Some typical values of the band gap are 3.0 eV for chromium trichloride (CrCl3), 1.3 eV for cadmium chromium selenide (CdCr2Se4), 2.82 eV for chromium(III) tantalate (CrTaO4) and 2.39 eV for chromium orthoniobate.